CaIrSi3 is a metal (Eg = 0 eV). Ca2SnS4 has a bandgap of 2.32 eV. The accepted value for the bandgap of Ca(ZnSb)2 is 0.26 eV. For Ca2CdTeO6, Eg = 3.9 eV. It takes 1.29 eV to lift an electron across the bandgap of Ca3Mn2O7. Ca3Ir4Ge4 is a metallic conductor, and has no bandgap. Ca2GeGa2S6O has a bandgap of around 3.15 eV. Ca3Ge13Rh4 is a metal, with no bandgap. Ba2Ca(BO2)6 is an insulator whose bandgap is about 6.97 eV. What is the bandgap of CaCsFe4As4? It has none, as it is a metal.